Consider FePS, which has a bandgap of around 0.25 eV. It takes 3.2 eV to lift an electron across the bandgap of FeC2(SN)2. BaFe1.79Se3 has a bandgap of 0.3 eV. NaIn0.9Fe0.1O2's bandgap is 2.8 eV.